The band gap is 2.42 eV for RbEr₂AsS₇, 0.95 eV for RbCuZrSe₃, 1.95 eV for RbPAuSe₃, 2.56 eV for Rb₂Sn₄S₉, 8.18 eV for RbBe₂BO₃F₂, 3.78 eV for Rb₂ZrCl₄Br₂, 1.88 eV for Rb₂CuCl₂Br₂, 4.42 eV for rubidium hexachlorostannate (Rb₂SnCl₆), 2.21 eV for Rb₃Ta₂AsS₁₁ and 2.58 eV for Rb₂CdP₂Se₆.